Values from experiment

formula & method & formation enthalpy [kJ/mol] \\
\hline
ScIr (Pm-3m, powder) & experiment & -179 \\
Pd2In3 (P-3m1, powder, 320 K) & experiment & -276 \\
FeGa3 (P42/mnm, powder, 298 K) & experiment & -99 \\
LaMnO3 (Pnma, 298.15 K) & experiment & -1420 \\
Al4C3 (R-3m, powder, 298.15 K) & experiment & -223 \\
Ag3AsO4 (P-43n, at 298 K) & experiment & -634 \\
Pr2SO2 (P-3m1, powder) & experiment & -1740 \\
EuFeO3 (Pnma) & experiment & -1280 \\